V₃Re is a metal ($E_g$ = 0 eV). Re is a metal, with no band gap. Cd₂Re₂O₇ has no band gap: it is a metal. ReO₃ is metallic, so its band gap is 0 eV. ReSi₂ is a narrow-gap material with a band gap of 0.13 eV. It takes 2.22 eV to lift an electron across the band gap of Rb₃AuP₂Se₈. Consider RbCl, which has a band gap of 8.29 eV. Consider Rb₂TiCu₂S₄, which has a band gap of 2.19 eV. The band gap of RbPbCO₃F is 4.1 eV. The band gap of RbCaF₃ is 10.9 eV.